Reported measurements

[experimental] MoSe2 (P63/mmc): Hydrostatic pressure coefficient of the A exciton (lowest direct transition at K, not the indirect gap) of bulk 2H-MoSe2, below 20 kbar at room temperature (positive means the energy rises with pressure): value = 2.3 meV/kbar